Measured properties

composition & method & unit cell \\
\hline
Sr3FeMoO7 (I4/mmm, 295 K) & experiment & a = 3.931 Å, c = 20.435 Å \\
CuH9C4SCl (P21/c, 168 K) & experiment & 9.77 Å³ per atom \\
BaMn2O3 (C2/m, powder, monoclinic low-temperature antiferromagnetic phase, C2/m setting, 3 K) & experiment & a = 5.606 Å, b = 10.955 Å, c = 3.53 Å \\
Co2VGa (Fm-3m) & experiment & a = 5.779 Å \\
MgH24Cl2O12 (P21/c, 150 K) & experiment & 10.68 Å³ per atom \\
YPt3 (Pm-3m) & experiment & a = 4.069 Å, 16.84 Å³ per atom \\
Ag2F5 (P-1) & experiment & 13.96 Å³ per atom \\
ScN (Fm-3m) & experiment & a = 4.44 Å, 10.94 Å³ per atom \\
TiAl (Pmma) & experiment & b = 2.8 Å, c = 4.9 Å \\
EuAl4 (I4/mmm, 188 K) & experiment & a = 4.411 Å, c = 11.204 Å \\
CsHSO4 (P21/c, 296 K) & experiment & a = 8.214 Å, b = 5.809 Å, c = 10.984 Å \\
Fe2TiSn (Fm-3m, powder, L2_1 full Heusler, 300 K) & experiment & a = 6.065 Å \\
C10H10Cl2N2Pt (P-1, 100 K) & experiment & 11.38 Å³ per atom \\
Ti3Ir (Pm-3n) & experiment & a = 5.012 Å \\
Rb2SnGe3O9 (P-3c1) & experiment & a = 12.305 Å, c = 10.205 Å, 14.87 Å³ per atom \\
Zn3BPO7 (Cm) & experiment & 10.90 Å³ per atom \\